Values from experiment

| compound | value [A], lab-measured |
|---|---|
| Sn4Pd (Ccce, powder, Ccca setting, 295 K): Lattice constant b along the layer-stacking axis (the long axis, Ccca setting) under a hydrostatic pressure of 44.5 GPa, not biaxial strain; it shrinks from 11.417 Å at 0.5 GPa | 10.337 |
| Na3YCl6 (P21/c): Lattice constant c (hexagonal axes, Z = 3) of the low-temperature R-3 (stuffed LiSbF6-type) polymorph of Na3YCl6, formed from the monoclinic P21/c cryolite-type phase | 18.684 |
| C2H8N2 (P21/c, 296 K): Lattice constant c of 1,2-diaminoethane phase III (a pressure-frozen P21/c polymorph, Z=2, distinct from the ambient-pressure form) under 0.2 GPa at 296 K | 7.262 |
| AlV2O4 (Fd-3m, powder, 300 K): Approximate displacement of V atoms from their ideal sites, from V3 and V4 cluster formation, in rhombohedral (R-3m) AlV2O4 at 300 K; it falls smoothly on heating through the 700 K transition to about 0.1 A of local disorder in the cubic Fd-3m phase at 1100 K | 0.2 |
| CaSiO3 (P-1): Mean (Si,Ge)-O bond length at tetrahedral site T2 (15.4% Ge on that site) in wollastonite with 25% of all Si replaced by Ge; an average over Si and Ge | 1.637 |
| W2C (P-31m): Lattice constant c of the metastable orthorhombic (zeta-Fe2N type, Pbcn) form of W2C at room temperature; c is about sqrt(3) times a of the hexagonal tungsten sublattice, and corresponds to a of the P-31m form | 5.181 |
| LiNbO3 (R3c): Hexagonal lattice constant a of LiNbO3 grown from a congruent melt with 0.0079 wt% B in the charge (only 3.2-3.6e-4 wt% B enters the crystal); smaller than the 5.1483 A of undoped congruent LiNbO3, which the authors ascribe to a higher Li/Nb ratio, not to B on Li sites | 5.145 |
| ZrO2 (Fm-3m, powder): Lattice constant of cubic (fluorite) zirconia with 8 mol% Y2O3, compressed to 39.6 GPa in neon at room temperature; the sample is pseudo-cubic tetragonal at ambient pressure and cubic above about 31 GPa | 4.896 |
| MnNi (Pm-3m, powder, 295 K): Nearest-neighbour Ni-In bond length around the In substituent in cubic B2 Ni50Mn35In15 (about 30% of the Mn of NiMn replaced by In) at room temperature; longer than Ni-Mn in the same sample (2.580 A) and than the lattice-average distance (2.615 A) | 2.634 |
| ScN (Fm-3m, film, 130 nm, in the basal plane): In-plane lattice constant of an epitaxial ScN(001) film on MgO after carbon-ion implantation (about 1e15 cm-2, 35 keV), essentially unchanged from 4.50 A before implantation | 4.49 |
| NiO (R-3m, film): Cubic (rock-salt cell) lattice constant of an annealed NiO film with 1.6 at.% Nb (about 3.2% of the cations); slightly smaller than the 4.1775 A of the undoped film made alike | 4.1757 |
| Ag (P63/mmc, 4-layer polytype): In-plane lattice constant a of silver in the four-layer 4H hexagonal polytype (P63/mmc) rather than two-layer hcp; the value itself, not a change | 2.88 |
| TaSe2 (P63/mmc, 40 K): In-plane lattice constant a of 2H-TaSe2 at 40 K under 15.3 GPa of hydrostatic pressure (down from 3.42441 A at 0.3 GPa, same temperature) | 3.2961 |
| W (Im-3m, surface, (100) face, bcc): lateral displacement of top-layer W along <11> surface directions, clean (1x1) | 0.16 |
| As2Se3 (P21/c): Long in-layer lattice repeat (a of the P21/n cell, beta near 90 degrees) with S on 21% of the Se sites, As2.08Se2.28S0.64; shorter than the 12.0774 A of pure As2Se3 | 11.891 |
| LaB6 (Pm-3m, 300 K): Cubic lattice constant under 39.1 GPa of pressure, down from 4.1581 A at ambient pressure, with no phase transition on the way | 3.9387 |
| TiO2 (Pbca, 298 K): Mean nearest-neighbour Ti-Ti distance of TiO2 in the anatase structure at room temperature (the distance itself, not a difference), longer than the 3.024 A of brookite (Pbca) | 3.039 |
| Ag2Te (P21/c, powder): Lattice constant a of the P21/c cell (beta 123.79 degrees) under 1.2 GPa of hydrostatic compression | 8.115 |
| BaTiO3 (P4mm, film): Repeat period along the growth direction of a (001) superlattice of 4 unit cells of BaTiO3 and 4 of SrTiO3 (8 perovskite cells in all), coherently strained to SrTiO3; uncertainty 0.5 A | 32.3 |
| CaIrO3 (Cmcm, powder): Lattice constant c (Cmcm) under 7.95 GPa at room temperature, down from 7.3021 Å at zero pressure | 7.228 |
| MgTi2O5 (Cmcm, (Cmcm setting): Lattice constant c (Cmcm setting; b in Bbmm) at a hydrostatic pressure of 7.51 GPa, down from 10.0190 A at zero pressure | 9.8352 |
| C2H8N2 (P21/c, 296 K): Lattice constant b of 1,2-diaminoethane phase I-alpha (P21/c, Z=2, the form that also freezes at ambient pressure) under 0.15 GPa at 296 K | 7.204 |
| AlF3 (R-3c, powder): Mean Al–(F,OH) bond length in natural AlF3 with about one F in six replaced by oxygen, taken to be hydroxyl rather than bare O (AlF2.62(OH)0.49); marginally shorter than the 1.797(3) Å of pure synthetic AlF3 | 1.791 |
| Fe3P (I-4, powder, 300 K): Lattice constant a under a hydrostatic pressure of 7.4 GPa (not uniaxial stress) at 300 K, down from 9.099 A at ambient pressure | 8.976 |
| SrTiO3 (Pm-3m, powder, 300 K): Mean first-shell Cu-O bond length around Cu replacing 3% of the Ti in SrTiO3, at 300 K (fitted coordination number 4.6) | 1.95 |
| SrTiO3 (Pm-3m, powder, 300 K): Mn-O bond length around on-centre Mn4+ on the Ti site, with 3% of Ti replaced by Mn, at 300 K | 1.914 |
| Pd (Fm-3m, 300 K): Cubic lattice constant a of fcc Pd compressed to 95.1 GPa at 300 K (quasi-hydrostatic, KCl medium) | 3.584 |
| CaSiO3 (P-1): Mean (Si,Ge)-O bond length at tetrahedral site T3 (96.5% Ge on that site) in wollastonite with 85% of all Si replaced by Ge; an average over Si and Ge | 1.739 |
| SrTiO3 (Pm-3m, film): Smallest cubic lattice constant in a set of N-doped SrTiO3 films with 1-3% N relative to O (0.030-0.089 N per formula unit), expanded from 3.905 A in undoped bulk; anion vacancies and the substrate also contribute | 3.911 |
| MnO2 (Pnma, powder): Lattice constant b of MnO2 in the Pnnm (CaCl2-type) structure, measured under a pressure of 7.3 GPa; this phase forms from rutile-type MnO2 above about 0.3 GPa | 4.312 |
| Bi2TeSe2 (R-3m, powder): lattice constant a (hexagonal axes) of the R-3m phase compressed to 7.9 GPa (4.2026 A at 0.4 GPa) | 4.0361 |
| CrTe (P63/mmc, powder, 298 K): Lattice constant a of Cr-deficient NiAs-type Cr0.875Te in the ferromagnetic state at 298 K. It is larger than the 3.9998 A of the paramagnetic state at 400 K, so a expands on cooling through the Curie point near 350 K (thermal contraction not subtracted) | 4.0034 |